Reported measurements

LuMn6Ge6 (P6/mmm, powder, 300 K) | measured | unit cell a = 5.215 Å, c = 8.14 Å
YZrFe4 (Fd-3m) | measured | unit cell a = 7.2 Å
Rb2Th7Se15 (P21/c, 100 K) | measured | unit cell 27.16 Å³ per atom
KPO2F2 (Pnma) | measured | unit cell a = 8.039 Å, b = 6.205 Å, c = 7.635 Å